Experimental results

Experiment gives K3NaS2O8 (P-3m1, powder, at 589 nm, in the basal plane) a refractive index of 1.494.
Experiments find that SiO2 (P42/mnm, at 589 nm, in the basal plane) has a refractive index of 1.799.
Experiment gives Li2H2SO5 (P21, at 589 nm, least principal value) a refractive index of 1.465.
Experiments find that CaMg(CO3)2 (R-3, at 589 nm, along c) has a refractive index of 1.5012.
Experiment gives As2O3 (Fd-3m, powder, at 589 nm) a refractive index of 1.748.
Experiment gives NH6PO4 (I-42d, powder, at 589 nm, along c) a refractive index of 1.48.
Experiment gives TlGaSe2 (C2/c, at 700 nm, in the basal plane, 300 K) a refractive index of 2.91.
Experiment gives FeSiO3 (Pbca, at 589 nm, least principal value) a refractive index of 1.772.